Laboratory data

Experiment gives C9H5F3MoO3 (P1, 123 K) a unit cell of 12.1 Å³ per atom. Experiments find that NaBeSi3HO8 (Pnma) has a unit cell of a = 12.73 Å, b = 13.63 Å, c = 7.35 Å, 11.4 Å³ per atom. Experiments find that Sm3GaN (Pm-3m, powder) has a unit cell of a = 4.85 Å. Experiments find that TbMnSbO (P4/nmm, powder, 293 K) has a unit cell of a = 4.08 Å. Experiment gives Ba2ZnReO6 (Fm-3m, powder, 300 K) a unit cell of a = 8.11 Å. Experiment gives CaPrCrO4 (Cmce, 200 K) a unit cell of c = 5.4 Å. Experiments find that C6H3NS2 (P21/c, 293 K) has a unit cell of 12.8 Å³ per atom. Experiments find that Ca2RuO4 (Pbca, orthorhombic, insulating, Pbca setting, 300 K) has a unit cell of a = 5.41 Å, c = 11.97 Å. Experiments find that Tl2SnF6 (P-3m1, powder) has a unit cell of a = 6.09 Å, c = 4.88 Å. Experiment gives Hg2H18C3I7N9 (C2/c, 298 K) a unit cell of 17.1 Å³ per atom. Experiments find that CuH12C4N2Cl3 (C2/c, 100 K) has a unit cell of 10.1 Å³ per atom. Experiment gives Sm2BiO2 (I4/mmm, powder) a unit cell of a = 3.95 Å.